The band gap is 0 eV for AuSn2, 2.07 eV for Na3CuSnSe4, 2.87 eV for Li2ZnSnS4, 1.9 eV for SnS1.6Se0.4, 1.26 eV for Tl2SnHgSe4, 2.34 eV for Cs2Sb2Sn3S10, 0.92 eV for Cu4SnS4, 1.88 eV for BaZnSnSe4, 1.82 eV for Cs2Sn0.5Ti0.5Br6 and 1.81 eV for Cs2Sn0.25Ti0.75Br6.